Table 5. Energy gap of some solids
Material	E_g (eV)
Rb2PdC2	2.77
Rb2CuCl2Br2	1.88
SrRbFe4As4	0
Rb2Gd4Cu4S9	1.94
Rb3Ta2AsS11	2.21
RbCuTeS3	1.95